Cu2CeSe3 has a 0.22 eV band gap. CeYbS3 exhibits a band gap of 1.3 eV. The band gap of CeNi is 0 eV, as it is metallic. With a band gap of about 2.56 eV, Ce6Si4S17 is a semiconductor. For CeRhIn5, the band gap is zero. Ce is a metal (E_g = 0 eV). CeSb has a band gap of 0 eV. It is a metal. CeNiIn4 is a metal (E_g = 0 eV). CeRu3Si2 has no band gap: it is a metal. CeB2Rh2C is metallic, so its band gap is 0 eV.